BaFe4Sb12
Energy gap: 0 eV

iron(II) pyroborate (Fe2B2O5)
Energy gap: 3.6 eV